composition & method & value [GPa] \\
\hline
TlBiS2 (R-3m, 295 K): Approximate hydrostatic pressure of the lower of two anomalies in the Eg Raman linewidth of rhombohedral TlBiS2 on compression at room temperature, with no change of structure (the upper one is near 1.8 GPa) & experiment & 0.5 \\